How wide is the bandgap in CeTi2O6? It's 2.7 eV.

The conduction band of SrCuO2 lies 1.42 eV above its valence band.